Measured properties

Experiments find that NiC2O8N6H15Cl2 (P-1, 293 K) has a unit cell of 9.7 Å³ per atom.
Experiments find that Hg4BiSe2Cl5 (P21/c, powder) has a unit cell of b = 10.37 Å.
Experiments find that ZrCrW (Fd-3m) has a unit cell of a = 7.4 Å.
Experiment gives Li2NiO2F (Fm-3m) a unit cell of a = 4.1 Å.